caesium bismuth bromide (Cs₃Bi₂Br₉)
Band gap: 2.54 eV

Bi₇O₅F₁₁
Band gap: 4.05 eV

C₁₈H₄₂Bi₂I₉N₃
Band gap: 2.02 eV

bismuth triiodide (BiI₃)
Band gap: 1.7 eV

U₃Bi₄Ni₃
Band gap: 0.1 eV

Cs3Sb1.86Bi0.14Cl9
Band gap: 2.88 eV

SrFBiS₂
Band gap: 1.07 eV

Na₃BiO₄
Band gap: 2.61 eV

Bi2Te2.1Se0.9
Band gap: 0.33 eV

Bi₃O₄Cl
Band gap: 2.8 eV